The band gap in OsSbS amounts to 1.2 eV. The band gap of Cu2.95SbSe4 is 0.29 eV.